Values from experiment

| formula | value [%], measured |
|---|---|
| Ba(FeAs)2 (I4/mmm, film, 295 K): Approximate relative change of the a lattice constant at room temperature as La replaces Ba, over the range from 0 to 44% La (negative means contraction) | -0.3 |
| Ca(FeAs)2 (I4/mmm, powder): Decrease of the tetragonal lattice constant c, relative to undoped CaFe2As2, when 8.2% of the Fe is replaced by Co (positive means contraction) | 0.4 |